Values from experiment

NaTaGeO5 (C2/c): Ordering temperature of the off-centre Ta displacements (ordered P21/c below, disordered C2/c above) with no Na replaced by Li, that is the x = 0 end member NaTaGeO5 by measurement -> value 116 K
Ca(FeAs)2 (I4/mmm): Tetragonal-orthorhombic structural transition temperature, on warming, of CaFe2-xNixAs2 with x = 0.006 (0.3% of Fe replaced by Ni); 172 K when undoped by measurement -> value 166 K
MnAsRh (P-62m): Curie temperature at which the ferromagnetic component vanishes on warming: second-order transition from the canted (ferromagnetic plus antiferromagnetic) state to the collinear antiferromagnet AF II by measurement -> value 196 K
GeTe (R3m, film): Ferromagnetic Curie temperature of GeTe with 6% of the Ge replaced by Cr, in an epilayer on BaF2 by measurement -> value 180 K